Measured properties

composition	electron mass (experimental) [m_e]
In0.33Ga0.67N (P63mc, 300 K)	0.2
Pb0.9827Eu0.0173Te (Fm-3m, transverse, 4.2 K)	0.028
Bi2O2Se (I4/mmm, tetragonal anti-ThCr2Si2 type, in the basal plane)	0.17